Take the band gap of Gd2SiO5 to be around 5.95 eV. Tl2InGaTe4 is a semiconductor whose band gap is approximately 0.88 eV. Ga1.4In0.6O3 is characterized by a band gap of approximately 3.98 eV. The band gap of Zn0.9Ga0.1N0.1O0.9 is approximately 2.82 eV. GaAs0.25Sb0.75 is a semiconductor. Its band gap is approximately 0.68 eV. For Li5GaSe4, $E_g$ = 3.2 eV.